V₃N is a metal, with no bandgap.

Vanadium dodecaberyllide is metallic, so its bandgap is 0 eV.

For Mg₃(VO₄)₂, the bandgap is approximately 3.85 eV.

Ti0.9375V0.0625O2 (Eg = 2.91 eV) is a semiconductor.

Ti0.997V0.003O2 is a wide-gap material with a bandgap of approximately 3.16 eV.

Another example is TmV₂BiO₈, with a bandgap of 2.61 eV.